Reported measurements

Researchers measured CuAgS (Cmc21, powder, 295 K) and found that its unit cell is a = 4.063 Å, b = 6.628 Å, c = 7.971 Å. Researchers measured Ba3MgNb2O9 (P-3m1) and found that its unit cell is a = 5.774 Å, c = 7.087 Å, 13.64 Å³ per atom. When Bi2WO6 (Aea2, nanostructure) is measured, the unit cell is a = 5.461 Å. When CuFe2S3 (Pnma, orthorhombic cubanite, Pcmn setting, 300 K) is measured, the unit cell is a = 6.459 Å, b = 11.104 Å, c = 6.22 Å.